The bandgap is 1.9 eV for AgInS2 (chalcopyrite), 2.01 eV for Ag6PS5Cl, 2.0 eV for Eu3Ag2Ge2Se8 and 2.6 eV for AgBr.